| Crystal | Energy gap (eV) |
|---|---|
| Sr5Ta4O15 | 4.75 |
| Tb2O3 | 3.8 |
| TbO2 | 2.0 |
| SrTb2S4 | 2.88 |